Some typical values of the band gap are 2.96 eV for Pb0.1Cd0.9I2, 1.56 eV for Cs2Sn2Br3I3, 2.4 eV for tin(II) iodide (SnI2), 3.53 eV for Cs2AgBr2I, 1.7 eV for antimony selenide iodide (SbSeI), 2.6 eV for CsAu(IO3)4, 2.37 eV for dimercury diiodide, 3.83 eV for C2H8CdI2N4S2, 1.11 eV for Ag3SI (β) and 1.49 eV for iridium(III) iodide (IrI3).